Experimental results

[experimental] CdSe (F-43m, nanostructure, 300 K): Thermal conductivity at 300 K of single-crystal wurtzite CdSe nanoribbons (352 x 172 nm and 330 x 174 nm in section, along [001]), lower than the 18.8 W/(m K) of a zinc blende ribbon of similar section (485 x 195 nm) in the same study; boundary scattering affects both: value = 3.6 W/(m K)
[experimental] Mg2SiO4 (Fd-3m, polycrystal, 298 K): Lattice thermal conductivity of iron-bearing ringwoodite at 20 GPa and room temperature, up from 4.84 W/(m K) at 1 atm (both from a fit, quadratic in pressure, to measurements over 0-25 GPa, taken to zero water content): value = 12.4 W/(m K)
[experimental] SiC (P63mc, 4-layer polytype, along c, 300 K): Thermal conductivity along the c axis at 300 K of the 4H polytype of SiC (P63mc), higher than the 320 W/(m K) of the 6H polytype in the same study: value = 345 W/(m K)
[experimental] SiC (P63mc, 4-layer polytype, in the basal plane, 300 K): Thermal conductivity in the basal plane at 300 K of the 4H polytype of SiC (P63mc), higher than the 390 W/(m K) of the 6H polytype in the same study: value = 415 W/(m K)
[experimental] CdSe (P63mc, nanostructure, 300 K): Thermal conductivity at 300 K of CdSe in the unchanged wurtzite phase, as the reference for a zinc blende nanoribbon of similar size (18.8 W/(m K)): single-crystal nanoribbon 352 nm wide and 172 nm thick, along [001], well below the 9 W/(m K) quoted for bulk wurtzite: value = 3.6 W/(m K)
[experimental] CdSe (P63mc, nanostructure, 300 K): Thermal conductivity at 300 K of CdSe in the zinc blende phase instead of wurtzite: single-crystal nanowire 88 nm in diameter, along <110>, contact resistance removed, lowered by boundary scattering (bulk wurtzite is quoted as 9 W/(m K)): value = 14.1 W/(m K)
[experimental] Te2Mo (P63/mmc, along b, 300 K): Total in-plane thermal conductivity along b at 300 K of bulk MoTe2 in the distorted-octahedral 1T' phase (monoclinic P21/m, not ideal 1T); lower than the 19 W/(m K) in-plane value of the trigonal-prismatic 2H phase in the same study (uncertainty about 15%): value = 7.2 W/(m K)